It takes 2.36 eV to lift an electron across the energy gap of CsPbBr2.7Cl0.3. For Ba1.812H2.618Br, the energy gap is 3.1 eV. Cs2NaLa0.995Ce0.005Br6's energy gap is around 5.95 eV. For HgBr2, E_g = 3.6 eV.